Pb7S2Br10 is a semiconductor. Its band gap is about 2.0 eV.

What is the band gap of Cs3Bi0.96Sb1.04Br9? It is 2.47 eV.

The band gap of Pb4SeBr6 (1.6 eV) is narrower than that of Cs3Bi2Br4.44I4.56 (2.13 eV).

Consider BiOBr, which has a band gap of about 2.75 eV.

How wide is the band gap in CdSnSBr2? It's 2.72 eV.